The forbidden gap of Na3In2P3 is 1.27 eV.

$E_g$(indium sulfide) = 2.0 eV.

The conduction band of EuIr4In2Ge4 lies around 0.26 eV above its valence band.

With a forbidden gap of about 0.47 eV, In0.91Ga0.09As is a narrow-gap material.